The gap in BaCuSeF amounts to approximately 3.0 eV.

The gap of Ba2Sb2O2S3 is about 2.78 eV.

Ba3GeO's gap is around 0.58 eV.

The conduction band of BaHgSe2 lies about 1.56 eV above its valence band.

BaCoSO is a semiconductor. Its gap is around 1.3 eV.

Take the gap of Ba2La2Zn(WO6)2 to be about 3.75 eV.